By experiment, one obtains for KAlH6O2F6 (Pa-3) a unit cell of a = 8.647 Å, 10.10 Å³ per atom.